Take the band gap of InGaS3 to be about 2.73 eV. The conduction band of LaMg6Ga6S16 lies approximately 3.0 eV above its valence band. Eg(Zn2In2S5) = 2.62 eV. With a band gap of around 2.6 eV, S is a semiconductor.